FeSb2O4 (P42/mbc, by magnetometry and neutron diffraction, on a powder) | experimental | Néel temperature 45 K
DyFe2Ge2 (I4/mmm, of the Dy moments, by magnetisation and heat capacity, on a single crystal, for Dy) | experimental | Néel temperature 2.1 K